The band gap of Cs3Sb1.7Bi0.3Cl9 is 2.85 eV.

The conduction band of Cs2Sn2Br3I3 lies 1.56 eV above its valence band.

For Cs2Te, $E_g$ = 3.3 eV.

Consider Cs2CdGe3S8, which has a band gap of 3.38 eV.

Take the band gap of Cs2SnBr4.25Cl1.75 to be about 3.33 eV.

Cs3Bi2Br6.75Cl2.25 is a semiconductor with a band gap of around 2.67 eV.